Reported measurements

compound	value (measured) [10^-3 per GPa]
ZnCO3 (R-3c, powder, along a): Mean linear compressibility of the hexagonal a axis of smithsonite under hydrostatic pressure (not biaxial strain), 0 to about 8 GPa at room temperature: fractional shortening of a per GPa, positive meaning that the axis contracts	1.6
C (Fd-3m): Elastic compliance S12 of diamond: fractional change of the lattice constants perpendicular to [001] per GPa of uniaxial stress along [001], small-strain limit; tensile stress is positive, and the negative value means lateral contraction	-0.099
Y2O3 (Ia-3, nanostructure): Linear compressibility of the cubic Y2O3 lattice constant under hydrostatic pressure (not biaxial strain), -(1/a)(da/dP) at ambient pressure, from data up to 12 GPa at room temperature; positive means the lattice shrinks with pressure; uncertainty 0.5 in the same unit	2.5